According to lab measurements, V3Si (Pm-3n, 300 K) has an elastic constant C44 of 81 GPa. According to lab measurements, Ga2O3 (C2/m) has an elastic constant C44 of 47 GPa. In the laboratory, BaBrF (P4/nmm) shows an elastic constant C44 of 21 GPa. In the laboratory, KI (Fm-3m) shows an elastic constant C44 of 3.6 GPa. In the laboratory, ZrSiO4 (I41/amd, zircon, 293 K) shows an elastic constant C44 of 114 GPa. According to lab measurements, KLiSO4 (P63, 295 K) has an elastic constant C44 of 21 GPa. In the laboratory, BN (F-43m) shows an elastic constant C44 of 480 GPa. In the laboratory, AlNi (Pm-3m) shows an elastic constant C44 of 112 GPa.